Measured properties

Experiments find that TlH2C3S (P-1, 298 K) has a unit cell of 14.46 Å³ per atom.

Experiments find that BaBi2Nb2O9 (I4/mmm, ceramic, tetragonal Aurivillius (n=2), 300 K) has a unit cell of a = 3.941 Å, c = 25.638 Å.

Experiments find that LuPb3 (Pm-3m, powder) has a unit cell of a = 4.786 Å.

Experiment gives MnH9C13NO5 (Imma, 173 K) a unit cell of a = 7.376 Å, b = 19.509 Å, c = 9.32 Å, 11.56 Å³ per atom.